Another example is Cs4GeP4Se12, with a band gap of 2.0 eV.

YSeBO2 is a wide-gap material whose band gap is around 3.45 eV.

For Tl4SnSe4, the band gap is 1.5 eV.

How wide is the band gap in RbSmGeSe4? It's 2.2 eV.